ZrO2 (Fm-3m) by measurement -> unit cell a = 5.065 Å, 10.83 Å³ per atom
Bi2Se1.5Te1.5 (R-3m) by measurement -> unit cell a = 4.266 Å
Yb9Mn4Bi9 (Pbam, 90 K) by measurement -> unit cell a = 12.41 Å, b = 22.265 Å, c = 4.707 Å, 29.56 Å³ per atom
ZnH10C4SN2O3 (P212121, 273 K) by measurement -> unit cell a = 7.327 Å, b = 8.292 Å, c = 12.122 Å, 8.77 Å³ per atom
GdAgMg (P-62m) by measurement -> unit cell a = 7.68 Å, c = 4.199 Å
Sr2SnSe3F2 (Pnma) by measurement -> unit cell a = 6.108 Å, b = 19.453 Å, c = 6.105 Å, 22.67 Å³ per atom
K2HgH2Cl4O (Pbam) by measurement -> unit cell a = 8.27 Å, b = 11.63 Å, c = 8.89 Å, 21.38 Å³ per atom
EuMg2Al2N4 (I4/m, 293 K) by measurement -> unit cell a = 8.154 Å, c = 3.343 Å
ZnN6 (P21/c) by measurement -> unit cell a = 3.459 Å, b = 16.261 Å
Pt (Fm-3m) by measurement -> unit cell a = 3.911 Å, 14.96 Å³ per atom
YPb3 (Pm-3m) by measurement -> unit cell a = 4.814 Å, 27.89 Å³ per atom
BaTe (Fm-3m) by measurement -> unit cell a = 6.986 Å, 42.62 Å³ per atom
SrO (Fm-3m, 298 K) by measurement -> unit cell a = 5.161 Å, 17.19 Å³ per atom
YFe5 (P6/mmm) by measurement -> unit cell a = 4.87 Å, c = 4.06 Å, 13.90 Å³ per atom
MoO3 (Pnma, powder, orthorhombic layered alpha) by measurement -> unit cell a = 3.958 Å, b = 13.864 Å, c = 3.698 Å
Mo0.4Nb0.6Te2 (R3m, 3-layer polytype) by measurement -> unit cell a = 3.602 Å, c = 20.468 Å
Mn4Si4SnB2H2O18 (P-1) by measurement -> unit cell 10.94 Å³ per atom
Ba2CaPd3O6 (Fmmm) by measurement -> unit cell a = 8.717 Å, b = 11.47 Å, c = 14.933 Å, 15.55 Å³ per atom
Li0.25Ag0.75AlSe2 (I-42d) by measurement -> unit cell a = 5.941 Å, c = 10.75 Å
DyPd2Pb (Fm-3m) by measurement -> unit cell a = 6.76 Å
Cu0.04PdTe2 (P-3m1, doped, CdI2 type, Cu intercalated, 300 K) by measurement -> unit cell a = 4.036 Å, c = 5.131 Å
BaSi6N8O (Imm2) by measurement -> unit cell a = 8.063 Å, b = 9.665 Å, c = 4.831 Å
HgI (I4/mmm) by measurement -> unit cell a = 4.94 Å, c = 11.63 Å
TmGeAu (P63mc, 295 K) by measurement -> unit cell a = 4.388 Å, c = 7.159 Å
CeRu4P12 (Im-3) by measurement -> unit cell a = 8.038 Å
FeSn (P6/mmm, hexagonal kagome (CoSn type)) by measurement -> unit cell a = 5.297 Å
K2SmF5 (Pna21) by measurement -> unit cell a = 10.8 Å, b = 6.62 Å, c = 7.51 Å, 16.78 Å³ per atom
C26H26F2N2S3 (P21, 290 K) by measurement -> unit cell 10.56 Å³ per atom
PbO2 (P42/mnm, powder) by measurement -> unit cell a = 4.958 Å, c = 3.388 Å
MnGaPt (P63/mmc, 300 K) by measurement -> unit cell a = 4.334 Å, c = 5.583 Å
GdNiAl4Ge2 (R-3m, powder, 295 K) by measurement -> unit cell a = 4.099 Å, c = 30.978 Å
YCo3B2 (P6/mmm, polycrystal) by measurement -> unit cell a = 5.031 Å, c = 3.036 Å